MgGa2Se4 (I-4) is characterized by a bandgap of around 2.96 eV.

Going from Mg3N2 to Ca0.98Mg0.02TiO3, the bandgap rises from 2.8 eV to 3.44 eV.

The bandgap is 7.0 eV in Ca2MgSi2O7, against 1.65 eV in Cu2MgSn3S8.

MgCu2 is a metallic conductor, and has no bandgap.

CeMg2Cu9 is metallic, so its bandgap is 0 eV.

What is the bandgap of MgTi2(PO5)2? It is approximately 3.37 eV.

Sr3MgSi2O8 is an insulator whose bandgap is 5.96 eV.

Li4MgGe2S7 is characterized by a bandgap of about 4.12 eV.